Measured properties

[measured] Cu (Fm-3m, 1350 K): Mixing enthalpy of disordered fcc Cu-Pd with 70 at.% Pd at 1350 K, per atom of alloy, relative to pure solid Cu and Pd (negative is exothermic): value = -0.09141 eV/atom
[measured] Cu (Fm-3m, 1350 K): Mixing enthalpy of disordered fcc Cu-Pd with 90 at.% Pd at 1350 K, per atom of alloy, relative to pure solid Cu and Pd (negative is exothermic): value = -0.0392 eV/atom
[measured] Cu (Fm-3m): Heat of solution of Pt in solid fcc Cu in the dilute limit, per Pt atom, relative to the pure metals (negative is exothermic); the slope of the measured heat of formation at the lowest Pt content available: value = -0.532 eV/atom
[measured] Co (P63/mmc): Experimental enthalpy change per atom for fcc cobalt transforming to hcp, H(hcp) minus H(fcc) (negative: hcp lies below fcc): value = -0.0044 eV/atom
[measured] Co (Fm-3m): Enthalpy change of cobalt on going from fcc to hcp, H(hcp) minus H(fcc) (negative: hcp is lower), literature experimental value: value = -0.0044 eV/atom
[measured] Co (Fm-3m): Experimental mixing (formation) energy of the disordered fcc Co-Pt solid solution with 50 at.% Pt, per atom, relative to the pure metals; negative means that mixing releases heat: value = -0.1 eV/atom